Table 3. Bandgap of some solids
Material	Eg (eV)
samarium(III) oxide	5.0
samarium(II) telluride	0.63
SmInO₃	4.12
SmMo₆Se₈	0
CsCdSmSe₃	2.47
samarium dititanate (Sm₂Ti₂O₇)	3.5